| Material | Band gap (eV) |
|---|---|
| Ni2Mo3O8 | 1.7 |
| MoIr | 0 |
| Cs2Mo12Se14 | 0 |
| MoSe2 | 1.1 |